formula	heat capacity (experimental) [J/(mol K)]
Tl (P63/mmc, 298.15 K)	26.3
Ba(CuSb)2 (I4/mmm, 295 K)	120
C6H5NO2 (P-1, 298.15 K)	146
Ca2SiO4 (P21/c, 298.15 K)	128.6
Na2SO4 (Fddd, 298.15 K)	128.2
ZrTe2 (P-3m1, 298.15 K)	74.1
KCl (Fm-3m, 300 K)	51.7
MoSe2 (P63/mmc, 298.15 K)	68.61
NaOH (Cmcm, 298.15 K)	59.52
LiHF2 (R-3m, 298.15 K)	70.16
AlH3 (R-3c, 298.15 K)	40.2
La (P63/mmc, polycrystal, 298.15 K)	26.15
MoO3 (Pnma, 298.15 K)	75
Eu (Im-3m, polycrystal, 298.15 K)	27.11
Mn2O3 (Ia-3, at 298.15 K)	101.8
Li2CO3 (C2/c, 298.15 K)	99.12
ThN (Fm-3m, 300 K)	45.1
As (R-3m, 298.15 K)	24.6
EuMg2Sb2 (P-3m1, trigonal CaAl2Si2-type, 300 K)	118
CaMgSi2O6 (C2/c, 298.15 K)	166.8
Au (Fm-3m, 298.15 K)	25.22
MnO (Fm-3m, 298.15 K)	45.4
FeS2 (Pnnm, 298.15 K)	62.43
W0.66667B0.33333 (I4/mcm, 295 K)	23.03